Table 4. Energy gap of some solids
Material	E_g (eV)
SnSe0.9Te0.1	0.76
SnS1.4Se0.6	1.65